Bandgap
- Na6Si3S8O: 3.57 eV
- cesium sodium iron chloride (Cs2NaFeCl6): 2.07 eV
- NaSn0.5Mn0.5S2: 0.7 eV
- Cs2NaY0.997Ce0.003Br6: 6.16 eV